MnB2 has a bandgap of 0 eV. It is a metal.

For VB2, the bandgap is zero.

The bandgap of B6P is 3.3 eV.

What is the bandgap of HfB? It has none, as it is a metal.